For BaZrO3, the gap is around 5.3 eV.

Au5Ba has no gap: it is a metal.

E_g(CsBaAsS4) = 2.91 eV.

Ba2Bi3 has no gap: it is a metal.

For BaZn(SeO3)2, E_g = 3.8 eV.

The conduction band of BaPd(SeO3)2 lies approximately 2.15 eV above its valence band.